Experiments find that Al2GeO4F2 (Pnma, 302 K) has a unit cell of a = 8.985 Å, b = 8.521 Å, c = 4.755 Å, 10.11 Å³ per atom.

Experiment gives YAg (Pm-3m, 300 K) a unit cell of a = 3.619 Å.

Experiment gives CH (P21/c, 298 K) a unit cell of 9.30 Å³ per atom.

Experiments find that RbTbS2 (R-3m, 293 K) has a unit cell of a = 4.08 Å, c = 22.874 Å, 27.48 Å³ per atom.